For TlSbP2Se6, Eg = 1.68 eV. K8Na3Tl13 is metallic, so its bandgap is 0 eV.